The bandgap is 0 eV for Pb3Ca, 1.88 eV for Ca5Sb2(NH)2, 3.36 eV for CaBi4Ti4O15, 4.16 eV for CaSiN2 (orthorhombic), 0.46 eV for Ca2Pb, 3.85 eV for CaSe, 12.0 eV for CaF2, 4.02 eV for Ca2Sb2O7, 2.94 eV for Ca2PbO4 and 3.44 eV for Ca0.98Mg0.02TiO3.